Y3GaS6
Band gap: 2.88 eV

AsI3(S8)3
Band gap: 2.31 eV

Eu2ZnGe2S6O
Band gap: 2.35 eV

dithallium pentasulfide
Band gap: 1.5 eV

CuPbAsS3
Band gap: 1.33 eV

KYGeS4
Band gap: 3.15 eV

K2Hg3Sn2S8
Band gap: 2.4 eV

rhodium(III) sulfide
Band gap: 0.8 eV

SrTmCuS3
Band gap: 2.57 eV

LaYbS3
Band gap: 1.6 eV